With a gap of around 1.2 eV, cuprous selenide (Cu2Se) is a semiconductor.

Take the gap of GeS0.46Se0.54 to be approximately 1.36 eV.

The accepted value for the gap of Cu2BaSnSe2S2 is about 1.63 eV.

The conduction band of Zn0.59Be0.41Se lies around 3.64 eV above its valence band.

KTbSe4 has a wider gap (1.65 eV) than PbTe0.55Se0.35S0.1 (0.32 eV).

Neodymium monoselenide is a metal, with no gap.

Al0.9In1.1Se3 exhibits a gap of 2.3 eV.

The conduction band of barium selenide lies about 3.7 eV above its valence band.

Ba2Cr4GeSe10 is a semiconductor with a gap of 0.64 eV.